LiBr
Bandgap: 7.6 eV

Li₂Pt₃B
Bandgap: 0 eV

Li₃Ge₃Se₆
Bandgap: 2.08 eV

Li₃GaP₂
Bandgap: 2.18 eV

Li0.016Ni0.984O
Bandgap: 3.85 eV

LiLaMgWO₆
Bandgap: 3.7 eV

Li₄MgGe₂S₇
Bandgap: 4.12 eV

LiZnN
Bandgap: 1.98 eV

LiSi₂N₃
Bandgap: 6.4 eV

Li₂SnS₃
Bandgap: 2.38 eV